The accepted value for the energy gap of Zn3Ta2O8 is around 4.5 eV. KTaN2 has a 2.5 eV energy gap.